{"formula": "LaIrAsO (P4/nmm)", "source": "lab-measured", "unit cell": "c = 8.56 Å"}
{"formula": "C10H14N8NiO2 (C2/m, 193 K)", "source": "lab-measured", "unit cell": "10.4 Å³ per atom"}
{"formula": "C9H10O2 (P-1, 293 K)", "source": "lab-measured", "unit cell": "9.0 Å³ per atom"}
{"formula": "CuIr2S4 (Fd-3m, 295 K)", "source": "lab-measured", "unit cell": "a = 9.85 Å, 17.1 Å³ per atom"}
{"formula": "C7H5N5 (P21/m, 296 K)", "source": "lab-measured", "unit cell": "10.9 Å³ per atom"}
{"formula": "Ca6Si3H2O13 (P-1)", "source": "lab-measured", "unit cell": "12.4 Å³ per atom"}
{"formula": "Tm26Ru8In9 (P4/mbm, polycrystal)", "source": "lab-measured", "unit cell": "a = 11.62 Å"}
{"formula": "LiFe(SiO3)2 (C2/c, powder, 295 K)", "source": "lab-measured", "unit cell": "a = 9.67 Å, b = 8.66 Å, c = 5.3 Å"}
{"formula": "LaN (Fm-3m, powder)", "source": "lab-measured", "unit cell": "a = 5.3 Å"}
{"formula": "HoCrO3 (Pnma, powder, orthorhombic distorted perovskite, Pbnm setting, 300 K)", "source": "lab-measured", "unit cell": "a = 5.25 Å, c = 7.54 Å"}
{"formula": "B12S (R-3m, powder)", "source": "lab-measured", "unit cell": "a = 5.82 Å, c = 11.97 Å"}
{"formula": "Ge2RuC4Cl6O4 (P21)", "source": "lab-measured", "unit cell": "23.3 Å³ per atom"}